The band gap is 3.04 eV for Cs₂PbI₂Cl₂, 4.2 eV for CsIO₃, 0 eV for SrCsFe₄As₄, 1.79 eV for EuErCuSe₃, 1.1 eV for CuSbSe₂, 1.8 eV for BaCeCuS₃, 1.4 eV for KZrCuS₃, 1.65 eV for CuGa0.95In0.05Se2, 1.0 eV for NaZrCuSe₃ and 1.59 eV for Cu₂GeS₃.